Consider BaZr0.96Fe0.04O3, which has a band gap of 3.4 eV. BBN (BaBi₂Nb₂O₉) is characterized by a band gap of 3.3 eV. The accepted value for the band gap of Ag₂BaSnSe₄ is around 1.42 eV. Barium orthoplumbate ($E_g$ = 1.7 eV) is a semiconductor.